Laboratory data

[measured] SiNi (P213, powder, 1550 K): Transition pressure of NiSi from the MnP-type Pnma phase (stable below) to the FeSi-type P213 phase (stable above), at about 1550 K; uncertainty 4.5 GPa: value = 12.5 GPa
[measured] YbPd2Si2 (I4/mmm, ceramic, tetragonal ThCr2Si2-type): gradual Yb valence transition toward 3+, inflection of valence-pressure curve: value = 5.3 GPa
[measured] P3N5 (Imm2, powder, 295 K): Pressure at which the Raman frequency of the B2 mode nu9 of gamma-P3N5 (polyhedral rotation in the ac plane) peaks at room temperature: it rises with pressure below this and softens above it, up to 45.5 GPa: value = 16.7 GPa
[measured] TiSe2 (P-3m1, 1T trigonal to trigonal HP1, 300 K): low-pressure trigonal to HP1 trigonal phase: value = 4 GPa
[measured] BeTe (F-43m, powder): Pressure at which zinc-blende (B3) BeTe transforms, reversibly and in first order, to the NiAs-type (B8) phase on compression (uncertainty ±5 GPa): value = 35 GPa
[measured] ZrS2 (P-3m1): Pressure at which the optical band gap and Urbach energy of compressed 1T-ZrS2 show a distinct change in absorption spectra, close to its first structural transition (a threshold pressure, not a slope): value = 3.34 GPa
[measured] MnS2 (Pa-3): Lower end of the pressure range (4 to 12 GPa) over which dilute Fe2+ (2% or less) in place of Mn in MnS2 changes from high spin, its state at ambient pressure, to low spin as pressure rises: value = 4 GPa
[measured] HgCl (I4/mmm): Hydrostatic (not biaxial) compressive pressure above which the Raman spectrum of a calomel (Hg2Cl2) crystal changes strongly, taken as a further structural phase transition; it sets in from the orthorhombic phase that the tetragonal crystal has already adopted at lower pressure: value = 9 GPa